cerium orthoniobate
Gap: 3.25 eV

copper cobaltite (CuCo2O4)
Gap: 1.38 eV